How wide is the band gap in Cs2SnI5.28Cl0.72? It's 1.38 eV. The band gap of RhI3 is around 1.2 eV.